Reported measurements

- SnTe (Fm-3m, polycrystal): Upper bound on the solubility of Co in rock-salt SnTe, as x in Sn1-xCoxTe (the limit lies between 0 and this value); excess Co precipitates as CoTe: value (experimental) 0.01 fraction of Sn sites